Experimental results

formula	Grüneisen parameter (lab-measured)
KCl (Fm-3m, 298.15 K)	1.6
CsF (Fm-3m, 298.15 K)	1.49
BAs (F-43m, 295 K)	0.82
K (Im-3m, 295 K)	1.24
PbS (Fm-3m, powder, 300 K)	2.5
Sn (I41/amd, 298 K)	2.25
Ta (Im-3m, 300 K)	1.64
Al2O3 (R-3c, 300 K)	1.34
Nb (Im-3m, 298 K)	1.59
Be (P63/mmc, 295 K)	1.2